MnSiN2's band gap is about 3.5 eV. Consider ZnCe6Si2S14, which has a band gap of around 1.8 eV.